Ti4MnBi2 has no energy gap: it is a metal. With an energy gap of approximately 4.2 eV, MnC2(SN)2 is a wide-gap material. The valence and conduction bands of HoMnO3 are separated by 1.35 eV. Co2MnGe has an energy gap of 0 eV. It is a metal. What is the energy gap of MnZn(GeN2)2? It is approximately 2.6 eV. The energy gap of MnBi is 0 eV, as it is metallic.